| compound | unit cell, experimental |
|---|---|
| Ti0.8Hf0.2H2 (Fm-3m) | a = 4.497 Å |
| Mn3Cu3O8 (Fd-3m, 295 K) | a = 8.286 Å |
| LaB3C15N9F15 (P63/m, 100 K) | a = 13.162 Å, c = 8.359 Å, 14.58 Å³ per atom |
| CdBiS2Cl (Pnma, 293.15 K) | c = 12.545 Å |
| Ge0.2Sn0.8Bi4Te7 (P-3m1, 300 K) | a = 4.388 Å, c = 23.977 Å |
| DyBi2BrO4 (P4/mmm) | a = 3.875 Å, c = 9.15 Å, 17.17 Å³ per atom |
| MgAg (Pm-3m) | a = 3.302 Å, 18.00 Å³ per atom |
| Bi (Cmce, film, 1 layer, 295 K) | a = 4.53 Å, c = 4.87 Å |